Ba3ScInO5Cu2S2 is a semiconductor. Its bandgap is about 2.41 eV.

With a bandgap of around 2.3 eV, BaCu2S2 is a semiconductor.

Cobalt disulphide (CoS2) is a metal ($E_g$ = 0 eV).

The accepted value for the bandgap of Zn3GaInS6 is 3.26 eV.

Ag5SbS4 is a semiconductor. Its bandgap is 1.6 eV.

Take the bandgap of KCuLa2S6 to be 2.4 eV.